Experimental results

| composition | elastic constant C44 [GPa], measured |
|---|---|
| UO2 (Fm-3m, fluorite) | 60 |